What is the band gap of Ca₃WO₆? It is 3.6 eV. Lu₃Al₅O₁₂ has a 7.0 eV band gap. AlSnBO₄'s band gap is 3.73 eV. Bi₄O₇ exhibits a band gap of about 1.82 eV.